| Crystal | $E_g$ (eV) |
|---|---|
| Cu0.675Ga0.62Ge0.365S2 | 2.24 |
| CuGa3S5 | 2.4 |